Bi3Ni is a metallic conductor, and has no bandgap. The valence and conduction bands of Bi2Ti4O11 are separated by 3.24 eV. The bandgap of Bi6Tl3 is 0 eV, as it is metallic. For CaBi2, the bandgap is zero.